Values from experiment

Ta (Im-3m, at 77 K, on an electron-irradiated pure sample, for Ta) was studied experimentally, and its positron lifetime in a vacancy equals 203 ps.